Forbidden gap
- Cs2SnI5.28Br0.72: 1.29 eV
- SnO₂: 3.6 eV
- CuGaSnSe₄: 1.42 eV
- SnS0.83Se1.17: 1.53 eV
- CePt₂Sn₂: 0 eV
- Pb0.85Sn0.15Te: 0.11 eV